NbS3 (P21/m) (E_g = 0.38 eV) is a narrow-gap material.

The bandgap is 2.1 eV in ZnSc2S4, against 1.95 eV in CdIn2Se2S2.

Take the bandgap of CuInS0.4Se1.6 to be about 0.99 eV.

How wide is the bandgap in Eu2MnGe2S6O? It's approximately 2.34 eV.

The conduction band of SbSI lies 1.84 eV above its valence band.

Nd2S3 (E_g = 2.65 eV) is a semiconductor.

It takes 2.4 eV to lift an electron across the bandgap of Pb3P2S8.

Ce3Cl(SiS4)2 is a semiconductor whose bandgap is 2.77 eV.

For BaAu2S2, the bandgap is 2.49 eV.